Experimental results

composition & method & unit cell \\
\hline
CeGa4Os (Pmma) & experiment & a = 9.639 Å, b = 8.801 Å, c = 7.67 Å, 18.07 Å³ per atom \\
Ba0.52K0.48Fe2As2 (I4/mmm, 293 K) & experiment & a = 3.907 Å, c = 13.374 Å \\
Pb0.525Sr0.475Zr0.475Ti0.525O3 (Pm-3m) & experiment & a = 4.015 Å \\
BaPbF6 (R-3m) & experiment & a = 7.45 Å, c = 7.53 Å, 15.08 Å³ per atom \\
Ca2Co1.237Al0.763O5 (Ima2) & experiment & a = 14.712 Å, b = 5.515 Å, c = 5.281 Å \\
CeNi3.75Ga1.25 (P6/mmm) & experiment & a = 4.991 Å, c = 4.095 Å \\
FeCuPO5 (Pnma) & experiment & a = 7.515 Å, b = 6.395 Å, c = 7.172 Å, 10.77 Å³ per atom \\
CsMgH12Cl3O6 (P1) & experiment & 13.37 Å³ per atom \\
MgB1.896C0.104 (P6/mmm) & experiment & a = 3.068 Å, c = 3.521 Å \\
Re2Cl5O4 (P1) & experiment & a = 5.78 Å, b = 6.02 Å \\
GaH11C2S2NO10 (P-1, 100 K) & experiment & 9.07 Å³ per atom \\
Be2SiO4 (R-3) & experiment & a = 12.472 Å, c = 8.251 Å, 8.82 Å³ per atom \\